Experimental results

## EuCo2P2 (I4/mmm, powder, ThCr2Si2-type tetragonal, 300 K)
Experimental results
unit cell: a = 3.76 Å, c = 11.337 Å

## K2MnF6 (P63mc)
Experimental results
unit cell: a = 5.719 Å, c = 9.33 Å

## LiFeAs (P4/nmm)
Experimental results
unit cell: a = 3.791 Å

## CeMnSi2 (Cmcm, powder)
Experimental results
unit cell: a = 4.123 Å, c = 4.035 Å

## KVP2S7 (C2)
Experimental results
unit cell: 23.32 Å³ per atom

## EuC6O7N10H14Cl (P-1, 291 K)
Experimental results
unit cell: 10.43 Å³ per atom

## KB6H4O2F6 (P-1, 110 K)
Experimental results
unit cell: 11.16 Å³ per atom

## CaHI (P4/nmm, powder)
Experimental results
unit cell: a = 4.024 Å

## Ir0.897Nb0.103 (Fm-3m)
Experimental results
unit cell: a = 3.862 Å

## K2Sr3Mn2P6O21 (P21, 293 K)
Experimental results
unit cell: 14.26 Å³ per atom

## CrHg5O6 (C2/c)
Experimental results
unit cell: a = 11.274 Å, b = 11.669 Å, c = 6.603 Å

## RbPaO3 (Pm-3m)
Experimental results
unit cell: a = 4.368 Å

## SiC (R3m)
Experimental results
unit cell: a = 3.079 Å, c = 128.437 Å, 10.34 Å³ per atom

## MnCoGe (Pnma, powder, 1.2 K)
Experimental results
unit cell: a = 5.919 Å, b = 3.813 Å, c = 7.062 Å

## BaFMgSb (P4/nmm, powder, LaOAgS-type (1111) tetragonal, 293 K)
Experimental results
unit cell: a = 4.573 Å, c = 9.818 Å

## BaTi0.9Fe0.1O3 (P63/mmc, 6-layer polytype)
Experimental results
unit cell: a = 5.728 Å, c = 14.006 Å

## C6H4O2N6S (P21/c, 108 K)
Experimental results
unit cell: 11.55 Å³ per atom

## Ca2ZnN2 (I4/mmm, powder)
Experimental results
unit cell: a = 3.583 Å, c = 12.658 Å

## Pu5Ir3 (I4/mcm)
Experimental results
unit cell: a = 11.012 Å, c = 5.727 Å, 21.70 Å³ per atom

## Bi2CuO4 (P4/ncc, powder, 295 K)
Experimental results
unit cell: a = 8.5 Å, c = 5.817 Å

## CuC16S6N2 (P-1)
Experimental results
unit cell: 17.56 Å³ per atom

## C8H7CdFO6 (P-1, 294 K)
Experimental results
unit cell: 10.26 Å³ per atom

## K2AgP (Cmcm)
Experimental results
unit cell: a = 9.813 Å, b = 7.694 Å, c = 5.964 Å

## Ti4.92Si2.768Al0.312 (P63/mcm)
Experimental results
unit cell: a = 7.469 Å, c = 5.155 Å